Measurements on LaAu (Cmcm) yield a unit cell of a = 3.95 Å, b = 11.2 Å, c = 4.78 Å.

By experiment, one obtains for CsCe2Br7 (Pnma, 200 K) a unit cell of a = 13.666 Å, b = 7.571 Å, c = 13.86 Å, 35.85 Å³ per atom.

Measurements on ZnC4O2N4H4 (P21/c, 293 K) yield a unit cell of 10.32 Å³ per atom.

By experiment, one obtains for W0.91Mo0.09C (P-6m2) a unit cell of c = 2.835 Å.

By experiment, one obtains for NiPSe3 (C2/m, powder, 295 K) a unit cell of a = 6.13 Å, b = 10.617 Å, c = 6.868 Å.

Measurements on Ca0.9988Sr0.0012CO3 (Pnma) yield a unit cell of c = 7.969 Å.

Measurements on AgSbS2 (Fm-3m) yield a unit cell of a = 5.653 Å.

By experiment, one obtains for Eu0.6Sr0.4MnO3 (Pnma, ceramic, orthorhombic perovskite, Pbnm setting) a unit cell of a = 5.442 Å, b = 5.433 Å, c = 7.664 Å.

By experiment, one obtains for Ba0.8Ca0.2Zr0.02Ti0.98O3 (P4mm, ceramic, tetragonal perovskite, 300 K) a unit cell of a = 3.966 Å, c = 4.005 Å.

Measurements on CsHPt2S4O16 (P21/c) yield a unit cell of 14.56 Å³ per atom.

By experiment, one obtains for Bi2WO6 (C2/m) a unit cell of 14.40 Å³ per atom.

Measurements on V2H5C3N2O2F5 (P21, 93 K) yield a unit cell of 10.64 Å³ per atom.